Experimental results

Q: What band gap has been measured for Ga0.9989Fe0.0011N (P63mc, free exciton A energy from reflectivity, 1.6 K)?
A: 3.5 eV.

Q: What band gap has been measured for PbI2 (P-3m1, film, hexagonal, UV-Vis absorption)?
A: 2.4 eV.

Q: What band gap has been measured for BaHgSe2 (Pmc21, optical diffuse reflectance spectroscopy)?
A: 1.6 eV.

Task: give the experimental result for Cu5V2O10 (P21/c, film, spectroscopic ellipsometry).
Answer: band gap 2.0 eV

Q: What band gap has been measured for Cd0.926Al0.066Te1.008 (P63mc, film, photoreflectance at room temperature)?
A: 1.6 eV.

Q: What band gap has been measured for Cu2CdGeSe4 (Pmn21, powder, external quantum efficiency edge)?
A: 1.3 eV.

Task: give the experimental result for Cs2AgBiBr6 (Fm-3m, cubic double perovskite, UV-visible absorption, 300 K).
Answer: band gap 2.1 eV

Q: What band gap has been measured for Na2CuSbS3 (P21/c, powder, monoclinic Na2CuSbS3 type, diffuse reflectance spectroscopy)?
A: 1.8 eV.

Task: give the experimental result for KTaN2 (Pbca, powder, diffuse reflectance).
Answer: band gap 2.5 eV

Q: What band gap has been measured for Zn0.949Y0.051O (P63mc, film, optical absorption edge)?
A: 3.2 eV.

Q: What band gap has been measured for MgSnN2 (Fm-3m)?
A: 2.3 eV.

Q: What band gap has been measured for SrSiN2 (P21/c, powder, diffuse reflectance)?
A: 4.2 eV.

Q: What band gap has been measured for GaAs (P63mc, nanostructure, wurtzite, 10 K)?
A: 1.5 eV.

Task: give the experimental result for Al0.47Ga0.53N (P63mc, room-temperature band-edge photoluminescence).
Answer: band gap 4.5 eV

Task: give the experimental result for AgHgAsS3 (Cc, powder).
Answer: band gap 1.9 eV

Task: give the experimental result for SnS1.4Se0.6 (P-3m1, optical absorption, 300 K).
Answer: band gap 1.6 eV

Q: What band gap has been measured for Ag2CrO4 (Pnma, nanostructure, orthorhombic, UV-vis diffuse reflectance)?
A: 1.9 eV.

Task: give the experimental result for Li0.02Mg0.99Zr0.99N2 (R-3m, diffuse reflectance).
Answer: band gap 2.0 eV

Q: What band gap has been measured for Ba2WO5 (Pnma, powder, UV-vis diffuse reflectance)?
A: 3.9 eV.

Task: give the experimental result for Sb2Se3 (Pnma, orthorhombic, (Sb4Se6)n ribbons along c, optical absorption, 300 K).
Answer: band gap 1.3 eV

Task: give the experimental result for PbCrO4 (P21/c, monazite, monoclinic P21/n, optical absorption).
Answer: band gap 2.3 eV

Q: What band gap has been measured for CuInS2 (I-42d, chalcopyrite, spectroscopic ellipsometry, 300 K)?
A: 1.5 eV.

Q: What band gap has been measured for BiOI (P4/nmm, powder, tetragonal, UV-vis diffuse reflectance)?
A: 1.9 eV.

Q: What band gap has been measured for SnGeS3 (P21/c)?
A: 2.2 eV.

Task: give the experimental result for Cd4GeS6Co0.005 (Cc, optical, 300 K).
Answer: band gap 2.4 eV

Q: What band gap has been measured for Gd4O4Se3 (C2/m, powder, diffuse reflectance)?
A: 1.5 eV.

Q: What band gap has been measured for MgB7 (Imma, UV-vis spectroscopy)?
A: 1.9 eV.

Q: What band gap has been measured for CsErZnSe3 (Cmcm, (010) face, single-crystal optical absorption)?
A: 2.6 eV.

Q: What band gap has been measured for Cu2.05Mn0.98Sn0.99Se4 (I-42m, diffuse reflectance, 295 K)?
A: 1.2 eV.

Q: What band gap has been measured for BaGe7P12 (R-3, powder, diffuse reflectance)?
A: 1.6 eV.

Task: give the experimental result for Bi2Te2Se (R-3m, powder, tetradymite, rhombohedral, diffuse reflectance FT-IR, 300 K).
Answer: band gap 0.3 eV

Task: give the experimental result for Zr(WO4)2 (P213).
Answer: band gap 4.0 eV